Some typical values of the band gap are 6.5 eV for Y3Al5O12, 0 eV for Cr2AlC, 3.6 eV for LiAlSe2, 3.34 eV for NiAl2O4, 2.57 eV for Ba2AlSbS5, 0 eV for LaNiAl, 4.7 eV for SrLiAl3N4, 7.7 eV for Al4SiO8, 0 eV for Al2Lu and 0 eV for LaAlGe.